Cs3Bi1.6Sb0.4Br9 and Cs2SnCl4.86Br1.14 have band gaps of 2.52 and 4.03 eV, respectively. Consider CsSnCl1.5Br1.5, which has a band gap of about 2.26 eV. The accepted value for the band gap of Cs2SnGeBr6 is around 1.9 eV. Tin(II) bromide (SnBr2) exhibits a band gap of 3.4 eV. CsPbBr2Cl is a semiconductor whose band gap is 2.57 eV.